formula & method & unit cell \\
\hline
Na5Al3F14 (P4/mnc) & experiment & a = 7 Å, c = 10.39 Å, 11.6 Å³ per atom \\
LuNiC2 (Amm2, powder, orthorhombic CeNiC2-type, Amm2 setting) & experiment & a = 3.45 Å, b = 4.47 Å, c = 5.98 Å \\
C10H12N2O7 (P1, 298 K) & experiment & 9.3 Å³ per atom \\
K3Gd(PO4)2 (P21/m, 293 K) & experiment & a = 7.42 Å, b = 5.62 Å, c = 9.45 Å \\
Pd0.63Ir0.37 (Fm-3m, nanostructure) & experiment & a = 3.89 Å \\
YCu5 (P6/mmm) & experiment & a = 5 Å, c = 4.1 Å, 14.8 Å³ per atom \\
AgInSe2 (I-42d, powder) & experiment & a = 6.1 Å, c = 11.71 Å \\
NaAlSi2O6 (C2/c, 2 K) & experiment & 10.0 Å³ per atom \\
K2Te (Fm-3m) & experiment & a = 8.15 Å, 45.1 Å³ per atom \\
K2LiGaF6 (Fm-3m, powder) & experiment & a = 7.97 Å \\
CdO (Fm-3m, film) & experiment & a = 4.69 Å \\
TbGeAu (P63mc, 295 K) & experiment & a = 4.42 Å, c = 7.33 Å \\
Ga6Te10Pb (P3121, powder, 295 K) & experiment & a = 14.48 Å, c = 17.74 Å \\
La3PI3 (I4132) & experiment & a = 12.43 Å, 34.3 Å³ per atom \\
Ti2Pd (I4/mmm) & experiment & a = 3.09 Å, c = 10.05 Å, 16.0 Å³ per atom \\
CsAu (Pm-3m, 293 K) & experiment & a = 4.26 Å, 38.6 Å³ per atom \\
UPt3 (P63/mmc, powder) & experiment & a = 5.75 Å, c = 4.9 Å \\
Pt (Fm-3m) & experiment & a = 3.92 Å \\
CePt2Sn2 (P4/nmm, polycrystal) & experiment & a = 4.58 Å \\
Mn2FeGa (P63/mmc) & experiment & a = 5.32 Å, c = 4.3 Å \\
BaAlF5 (P21) & experiment & 13.5 Å³ per atom \\
Cs5AsP4Se12 (P42/m, 100 K) & experiment & a = 13.83 Å, c = 7.52 Å, 32.7 Å³ per atom \\
Ni3In2S2 (R-3m, 293 K) & experiment & a = 5.37 Å, c = 13.56 Å \\
CsCaCO3F (P-62m, 293 K) & experiment & a = 9.3 Å, c = 4.54 Å, 16.2 Å³ per atom \\
Ge0.98V0.02Te (R3m, doped, rhombohedral, hexagonal setting, 300 K) & experiment & c = 10.57 Å \\
ScV0.3P0.7O4 (I41/amd) & experiment & a = 6.63 Å, c = 5.87 Å \\
EuIr3Ge7 (R-3c, powder) & experiment & a = 7.88 Å, c = 20.76 Å \\
Mg2P2O7 (C2/m) & experiment & 10.7 Å³ per atom \\
Ir0.32Cr0.68O2 (P42/mnm, 71 nm) & experiment & a = 4.42 Å, c = 3 Å \\
Na2Ta4O11 (R-3c, 293 K) & experiment & a = 6.2 Å, c = 36.56 Å, 11.9 Å³ per atom \\
K2LiAlF6 (Fm-3m) & experiment & a = 7.84 Å \\
CsSbSe2 (P21/c) & experiment & 35.7 Å³ per atom \\